Reported measurements

According to lab measurements, Sr2Mn0.5Ir0.5O2.66H1.33 (I4/mmm) has a unit cell of a = 3.807 Å, c = 12.977 Å.
According to lab measurements, Sr2CaMoO6 (P21/c, powder, 295 K) has a unit cell of b = 5.848 Å.
In the laboratory, CuNi (Fm-3m) shows a unit cell of a = 3.571 Å.
In the laboratory, Mn0.3Fe0.7NiGe (P63/mmc) shows a unit cell of a = 4.06 Å, c = 5.16 Å.
According to lab measurements, Lu(SiOs)2 (I4/mmm) has a unit cell of a = 4.12 Å, c = 9.573 Å.
According to lab measurements, BaPrCuS3 (Pnma, powder) has a unit cell of c = 13.428 Å.
According to lab measurements, CaRh2P2 (I4/mmm, ThCr2Si2-type collapsed tetragonal) has a unit cell of a = 4.018 Å, c = 9.655 Å.
In the laboratory, Ti7Al2O15 (C2/m) shows a unit cell of 10.13 Å³ per atom.
In the laboratory, V2GeC (P63/mmc, powder, 293 K) shows a unit cell of a = 2.999 Å, c = 12.242 Å.
In the laboratory, Pr3Cu4Sn4 (Immm, powder) shows a unit cell of a = 4.567 Å, b = 6.981 Å, c = 15.004 Å.
According to lab measurements, C7H8CdO9 (P1, 120 K) has a unit cell of 9.51 Å³ per atom.
In the laboratory, TmCuMg2 (Pmma, polycrystal) shows a unit cell of a = 13.452 Å, b = 3.7 Å, c = 13.779 Å.
In the laboratory, TaS3 (P21/m, 293 K) shows a unit cell of 18.55 Å³ per atom.
According to lab measurements, NaAlAs2O7 (P21/c, 292 K) has a unit cell of 11.63 Å³ per atom.
In the laboratory, PrH2 (Fm-3m) shows a unit cell of a = 5.491 Å, 13.80 Å³ per atom.
In the laboratory, C12H6Se6 (C2/c, 295.02 K) shows a unit cell of a = 24.64 Å, b = 11.077 Å, c = 5.64 Å.
In the laboratory, Al0.8Sc0.2N (P63mc) shows a unit cell of a = 3.26 Å, c = 4.91 Å.
In the laboratory, SiPt (Pnma) shows a unit cell of a = 5.577 Å, b = 3.587 Å, c = 5.916 Å, 14.79 Å³ per atom.
In the laboratory, IrO2 (P42/mnm, powder) shows a unit cell of a = 4.517 Å, c = 3.159 Å.
According to lab measurements, Li1.2Ni0.2Co0.08Mn0.52O2 (R-3m, powder, layered alpha-NaFeO2 type with Li2MnO3-like ordering, hexagonal setting) has a unit cell of a = 2.864 Å, c = 14.294 Å.
According to lab measurements, Eu4Bi2O (I4/mmm) has a unit cell of a = 4.954 Å, c = 17.367 Å.
According to lab measurements, C7H5ClN4 (P-1, 296 K) has a unit cell of 11.77 Å³ per atom.
According to lab measurements, HoMg (Pm-3m) has a unit cell of a = 3.758 Å, 26.54 Å³ per atom.
In the laboratory, MgSiO3 (Pbca) shows a unit cell of a = 5.18 Å, b = 18.233 Å, c = 8.819 Å, 10.41 Å³ per atom.